Nb₅Ga₃ has a band gap of 0 eV. It is a metal. Another example is triniobium octabromide, with a band gap of approximately 0.37 eV. NbN0.8 has a band gap of 0 eV. It is a metal. Nb₅GaSn₂ is metallic, so its band gap is 0 eV. Another example is potassium triniobate, with a band gap of approximately 3.7 eV. For Nb₂Ru₃, the band gap is zero. BaNbO₂N is a semiconductor whose band gap is approximately 1.7 eV. Scandium orthoniobate (ScNbO₄)'s band gap is about 4.8 eV. CuNb₃O₈ has a band gap of 1.3 eV. For triniobium aluminide, the band gap is zero.